The band gap is 2.33 eV for Pb3.0SBr2.6I1.5 and 1.8 eV for Pb5S2I6.